Band gap
- Pb2VO2(SeO3)2Cl: 2.41 eV
- Lu0.5Nd0.5VO4: 3.65 eV
- gallium phosphate: 7.1 eV
- Ca2CdTeO6: 3.9 eV
- BaZr0.999Bi0.001O3: 4.9 eV
- Fe1.4Ga0.6O3: 2.46 eV
- GdFe2BiO6: 1.8 eV
- sodium tetratungstate: 3.1 eV
- nickel oxide (NiO): 3.85 eV
- lead hexaferrite: 2.3 eV